Band gap
- Ag2BaSiSe4: 1.83 eV
- BaSrTa2(NO2)2: 1.95 eV
- BaFe4Sb12: 0 eV
- BaPS3: 4.3 eV
- BaHgSnSe4: 1.98 eV
- BaGa4Se7: 2.64 eV